The accepted value for the band gap of Rb2SnBr3Cl3 is about 3.14 eV.

La2SnSe5 has a band gap of 1.65 eV.

For K3Rb3Zn4Sn3Se13, E_g = 2.6 eV.

The band gap in LiLa3SnS7 amounts to about 2.4 eV.

Na4SnSe4 is a semiconductor whose band gap is 2.17 eV.

The valence and conduction bands of Ba8Sn4S15 are separated by approximately 2.31 eV.

Another example is Cu2Sn3S7, with a band gap of about 0.93 eV.

The accepted value for the band gap of SnZrSe3 is 1.07 eV.

The valence and conduction bands of AgIn0.95Sn0.05O2 are separated by approximately 2.05 eV.

For Cu2BaSnSe2S2, the band gap is 1.63 eV.